MgY₆Si₂S₁₄ has a band gap of approximately 2.26 eV.

The band gap of YFe₂Ge₂ is 0 eV, as it is metallic.

For Y₂O₂Bi, the band gap is zero.

For YTOS (Y₂Ti₂O₅S₂), $E_g$ = 1.9 eV.